$E_g$(SmFeO3) = 2.06 eV.

Zn2GeO4 is a wide-gap material. Its band gap is about 4.68 eV.

Zn2SiO4 has a wider band gap (5.4 eV) than Zn2TiO4 (3.44 eV).

The band gap of Ba3LaNb3O12 is approximately 4.07 eV.

Y2O2Bi is a metallic conductor, and has no band gap.